The band gap of cadmium titanium oxide (CdTiO₃) is 2.8 eV. For Ti₃Bi, the band gap is zero. Another example is Zr0.8Ti0.2S3, with a band gap of about 1.65 eV. TiRh₃ is metallic, so its band gap is 0 eV.